Values from experiment

When Pb0.4Sn0.6Se0.4Te0.6 (Fm-3m) is measured, the mean speed of sound is 1.965 km/s.
Researchers measured SiO2 (P42/mnm) and found that its mean speed of sound is 7.864 km/s.
Researchers measured Cu12Sb4S13 (I-43m) and found that its mean speed of sound is 1.84 km/s.
Researchers measured CuGaTe2 (I-42d) and found that its mean speed of sound is 2.312 km/s.
Researchers measured In4Se3 (Pnnm) and found that its mean speed of sound is 2.01 km/s.
When Cu7PS6 (P213, ceramic, 97% dense, low-temperature cubic argyrodite, 300 K) is measured, the mean speed of sound is 2.395 km/s.
Researchers measured PbGa6Te10 (P3221, polycrystal, 98% dense, 295 K) and found that its mean speed of sound is 1.753 km/s.
When Pb0.9Sn0.1Se0.9Te0.1 (Fm-3m) is measured, the mean speed of sound is 1.969 km/s.
When Gd2Zr2O7 (Fm-3m, 98.25% dense) is measured, the mean speed of sound is 3.752 km/s.
When Fe (Im-3m) is measured, the mean speed of sound is 3.488 km/s.
Researchers measured Mg2Si (Fm-3m) and found that its mean speed of sound is 5.35 km/s.
Researchers measured SrDy2Al2O7 (I4/mmm, polycrystal, 96.2% dense) and found that its mean speed of sound is 4.547 km/s.
Researchers measured CrGeTe3 (R-3, polycrystal) and found that its mean speed of sound is 1.693 km/s.
Researchers measured LaFe11.4Si1.6H1.6 (Fm-3c, powder, cubic NaZn13-type, 14 K) and found that its mean speed of sound is 3.12 km/s.
When Cu4Sn7S16 (R-3m, polycrystal, 99% dense, 295 K) is measured, the mean speed of sound is 2.775 km/s.
Researchers measured TiSi2 (Fddd) and found that its mean speed of sound is 5.894 km/s.